Measured properties

formula	unit cell (experimental)
La(FeAs)2 (I4/mmm, polycrystal, 295 K)	a = 3.94 Å, c = 11.73 Å
Mn2Mo3O8 (P63mc, powder, 12 K)	a = 5.79 Å, c = 10.27 Å
Ag2Te2O7 (Imma)	a = 7.27 Å, b = 10.14 Å, c = 7.6 Å
Ba0.69Pb0.31SO4 (Pnma)	a = 8.76 Å, b = 5.45 Å, c = 7.09 Å
C6H6O4 (P21, 173 K)	a = 5.75 Å, b = 7.03 Å, c = 7.82 Å
Cu1.1Al0.9Se1.9 (I-42d)	a = 5.6 Å, c = 10.98 Å
TbFe4Cu3O12 (Im-3, 300 K)	a = 7.32 Å, 9.8 Å³ per atom
MgSO4 (Pnma, 300 K)	a = 8.58 Å, b = 6.71 Å, c = 4.75 Å, 11.4 Å³ per atom
MnCo1.95Ir0.05Si (Fm-3m)	a = 5.67 Å
C4H6NO (P-1, 295 K)	10.4 Å³ per atom
CuInS0.4Se1.6 (I-42d, 300 K)	a = 5.73 Å, c = 11.52 Å
CeOs4As12 (Im-3)	a = 8.52 Å
C5H9O3N3 (P-1, 293 K)	9.3 Å³ per atom
TmS (Fm-3m, film)	a = 5.39 Å
AgC5O3N3H6 (P1, 173 K)	10.5 Å³ per atom
NdMnPO (P4/nmm)	a = 3.99 Å, c = 8.67 Å
Cs2LiInCl6 (R-3m)	a = 7.32 Å, c = 36.24 Å, 28.0 Å³ per atom
Mg10Ge3H4O18 (Pnn2)	a = 5.17 Å, b = 14.2 Å, c = 8.88 Å, 9.3 Å³ per atom
C2SeS2N2 (Pnma)	a = 9.89 Å, b = 13.04 Å, c = 4.42 Å, 20.4 Å³ per atom
CH2O (P-421c, 148 K)	a = 8.74 Å, c = 4.47 Å, 10.7 Å³ per atom
H5C4SNO4 (P21/c, 150 K)	11.0 Å³ per atom
TbAgSn2 (Pm-3m)	a = 4.55 Å
AgH5C4N2 (P21/c, 293 K)	8.4 Å³ per atom
CsNa2BO3 (Pmmn)	a = 5.8 Å
Ca2NiWO6 (P21/c, powder, 295 K)	a = 5.4 Å
Ca2H2S2O9 (C2)	11.8 Å³ per atom
SrCoO3 (Pm-3m)	a = 3.83 Å, 11.2 Å³ per atom
TlBiP2Se6 (P21/c, 273 K)	26.4 Å³ per atom
AgSnSe2 (Fm-3m, 296.7 K)	a = 5.68 Å
FeNiPt2 (P4/mmm)	a = 2.73 Å, c = 3.64 Å
SrAl2P2O8F2 (P212121)	a = 4.67 Å, b = 12.03 Å, c = 12.2 Å, 11.4 Å³ per atom
Ag2Nb4O11 (R3c)	c = 37.05 Å